Laboratory data

Task: give the experimental result for Ba2MnTeO6 (Fm-3m, from the magnetic susceptibility, on a powder).
Answer: Curie-Weiss temperature -168 K

Q: What Curie-Weiss temperature has been measured for GeV4S8 (F-43m, fitted from 40 to 300 K, from the magnetic susceptibility, on a polycrystal)?
A: -44 K.

Task: give the experimental result for EuZn2As2 (P-3m1, along c, from the magnetic susceptibility, on a single crystal).
Answer: Curie-Weiss temperature 25.1 K

Q: What Curie-Weiss temperature has been measured for Gd2Sn2O7 (Fd-3m)?
A: -8.6 K.

Q: What Curie-Weiss temperature has been measured for LiCrO2 (R-3m, from the magnetic susceptibility)?
A: -620 K.

Q: What Curie-Weiss temperature has been measured for NaNiO2 (C2/m, from the magnetic susceptibility, on a powder)?
A: 36 K.

Task: give the experimental result for Ba3NbFe3Si2O14 (P321, from the magnetic susceptibility).
Answer: Curie-Weiss temperature -173 K

Task: give the experimental result for EuRh2Si2 (I4/mmm, along c, from a Curie–Weiss fit to susceptibility, on a single crystal, for Eu).
Answer: Curie-Weiss temperature 15.3 K